| Crystal | $E_g$ (eV) |
|---|---|
| samarium dititanate (Sm2Ti2O7) | 3.5 |
| MnO2 (β) | 0.26 |
| Nd2SO2 | 4.28 |
| La3GaS5O | 2.3 |